The gap is 0.17 eV for Mn(BiTe2)2, 3.6 eV for BiOF, 1.34 eV for Sb0.4Bi0.6SeI, 1.75 eV for CuBi2O4, 0.87 eV for AgBiO3, 2.83 eV for BiSnSbO6, 4.35 eV for Si3(BiO3)4, 0 eV for Bi4Rh, 1.89 eV for BiSCl and 4.43 eV for BiB2O4F.